CuMn2InSe4 (I-42m, powder) by measurement -> unit cell a = 5.811 Å, c = 11.574 Å
MoSO6 (C2/c, 153 K) by measurement -> unit cell 14.08 Å³ per atom
PbCu(SeO4)(OH)2 (P21/m, linarite-type monoclinic, 110 K) by measurement -> unit cell b = 5.745 Å, c = 9.822 Å
La1.4Y0.6O3 (P-3m1) by measurement -> unit cell a = 3.865 Å, c = 6.072 Å